Values from experiment

KH2C3BrO3 (P21/c, 293 K) by measurement -> unit cell 13.57 Å³ per atom